Take the bandgap of Zn3WN4 to be 4.0 eV. Ca3PbN has no bandgap: it is a metal. The bandgap of CsTaN2 is about 2.2 eV. The valence and conduction bands of Li3SrMnN3 are separated by approximately 1.11 eV.